Ruthenium monosilicide (RuSi) is known to have a bandgap of approximately 0.26 eV.

CeRh₂Si₂ has no bandgap: it is a metal.